Take the gap of V2PO5 to be 0.48 eV.

V3O5's gap is about 0.62 eV.

The conduction band of Y3GaO6 lies approximately 5.49 eV above its valence band.

The accepted value for the gap of Ga2O3 (β) is about 4.85 eV.